K₂Hg₃Sn₂S₈
Band gap: 2.4 eV

CuInSnSe₄
Band gap: 0.71 eV

SnS0.4Se1.6
Band gap: 1.41 eV

K₂Cu₂Sn₂Se₆
Band gap: 1.04 eV